Gap
- CsPbBr1.5Cl1.5: 2.72 eV
- CsCl: 8.3 eV
- Pb5(VO4)3Cl: 2.99 eV
- Cs2HfCl6: 5.6 eV
- CdCl2: 6.4 eV
- La3WO6Cl3: 3.84 eV